Reported measurements

formula	refractive index (measured)
AlHO2 (Cmc21, at 589 nm, least principal value)	1.646
BaSi2O5 (Pnma, at 656 nm, least principal value)	1.595
Si3(BiO3)4 (I-43d)	2.06
FeBO3 (R-3c, at 1150 nm, in the basal plane)	2.101